{"formula": "CaMn2As2 (P-3m1, down to 1.8 K, by magnetic susceptibility, on a single crystal)", "source": "measured", "magnetic order": "antiferromagnetic"}
{"formula": "SmNiC2 (Amm2, orthorhombic Amm2)", "source": "measured", "magnetic order": "ferromagnetic"}
{"formula": "UNiSi2 (Cmcm, ceramic, orthorhombic, CeNiSi2-type)", "source": "measured", "magnetic order": "ferromagnetic"}
{"formula": "EuFe2P2 (I4/mmm, of the Eu moments, by neutron diffraction, at low temperature, for Eu)", "source": "measured", "magnetic order": "ferromagnetic"}
{"formula": "FeCl2 (R-3m, with ferromagnetic layers stacked antiparallel along c, at low temperature)", "source": "measured", "magnetic order": "antiferromagnetic"}
{"formula": "NiI2 (R-3m, rhombohedral CdCl2-type)", "source": "measured", "magnetic order": "antiferromagnetic"}
{"formula": "Er (P63/mmc, conical, k = (0, 0, 5/21), by neutron diffraction, on a single crystal, at low temperature)", "source": "measured", "magnetic order": "ferromagnetic"}
{"formula": "Nd2Hf2O7 (Fd-3m, powder, cubic pyrochlore, 0.1 K)", "source": "measured", "magnetic order": "antiferromagnetic"}
{"formula": "Fe2O3 (R-3c, corundum)", "source": "measured", "magnetic order": "antiferromagnetic"}
{"formula": "U3Sb4 (I-43d)", "source": "measured", "magnetic order": "ferromagnetic"}
{"formula": "DyNiSb (F-43m, of the Dy moments, with k = (1/2, 1/2, 1/2), by neutron diffraction, on a polycrystal, at low temperature, for Dy)", "source": "measured", "magnetic order": "antiferromagnetic"}
{"formula": "GaNb4S8 (F-43m, with a spin-singlet ground state, down to 4.5 K, by muon spin relaxation and NMR, on a polycrystal)", "source": "measured", "magnetic order": "none"}
{"formula": "Fe2TeO6 (P42/mnm, powder, tetragonal trirutile, 3 K)", "source": "measured", "magnetic order": "antiferromagnetic"}
{"formula": "EuPd3Si2 (Imma, powder, orthorhombic ErRh3Si2-type, 1.6 K)", "source": "measured", "magnetic order": "ferromagnetic"}
{"formula": "GdSbTe (P4/nmm, tetragonal ZrSiS-type, 1.72 K)", "source": "measured", "magnetic order": "antiferromagnetic"}
{"formula": "EuCo2P2 (I4/mmm, ThCr2Si2-type tetragonal, 15 K)", "source": "measured", "magnetic order": "antiferromagnetic"}